| formula | value [1e-8 Ohm m], measured |
|---|---|
| Rb (Im-3m, 303 K): Electrical resistivity of solid bcc Rb at 303 K under a hydrostatic pressure of 0.098 GPa, down from 13.28e-8 Ohm m at zero pressure | 10.74 |
| Zr (P63/mmc, polycrystal, 1137 K): Electrical resistivity of hcp (alpha) Zr at 1137 K, just before it transforms to bcc and the resistivity drops (not corrected for thermal expansion) | 132.6 |
| Na (Im-3m, 52 K): Ideal (phonon) resistivity of hcp Na at 52 K, lower than the 0.3475e-8 Ohm m of bcc Na at the same temperature; pure-phase values extracted from resistance measured on partly transformed bcc/hcp samples | 0.311 |
| K (Im-3m, 303 K): Electrical resistivity of solid potassium at 303 K under a hydrostatic pressure of 0.98 GPa, down from 7.600e-8 Ohm m at zero pressure | 2.184 |
| K (Im-3m, 303 K): Electrical resistivity of solid potassium at 303 K under a hydrostatic pressure of 0.196 GPa, down from 7.600e-8 Ohm m at zero pressure | 5.495 |
| Rb (Im-3m, 303 K): Electrical resistivity of solid bcc Rb at 303 K under a pressure of 2.94 GPa, having risen from a minimum of 4.17e-8 Ohm m at 1.47 GPa; the zero-pressure value is 13.28e-8 Ohm m | 6.55 |
| Li (Im-3m, polycrystal, 273 K): Resistivity of bcc Li at 273 K under 1.176 GPa of hydrostatic pressure, up from 8.55e-8 Ohm m at zero pressure | 9.06 |
| Rb (Im-3m, 303 K): Resistivity of solid bcc Rb at 303 K under 0.49 GPa of hydrostatic pressure (uniform compression, not biaxial strain); compression lowers it from 13.28e-8 Ohm m at zero pressure | 6.36 |